The bandgap of Zn0.11Cd0.89Se is 1.82 eV. Nb3Se4 is a metallic conductor, and has no bandgap. Sb2Se1.5Te1.5 is a narrow-gap material. Its bandgap is around 0.09 eV. Consider TlInGe2Se6, which has a bandgap of around 2.38 eV. SnZrSe3's bandgap is 1.07 eV. Ag6HgSiSe6 has a bandgap of 1.0 eV. Sr0.25Pb1.75GeSe4 ($E_g$ = 1.45 eV) is a semiconductor. For SnSe0.9Te0.1, $E_g$ = 0.76 eV. Take the bandgap of mercury selenogallate (HgGa2Se4) to be approximately 1.95 eV. AgPbBiSe3 is known to have a bandgap of approximately 0.48 eV.